Band gap
- ThNi2B2C: 0 eV
- Li0.016Ni0.984O: 3.85 eV
- Y2Ni7: 0 eV
- NdNiO3: 0.2 eV
- NiO: 3.85 eV
- Ni2Mo3O8: 1.7 eV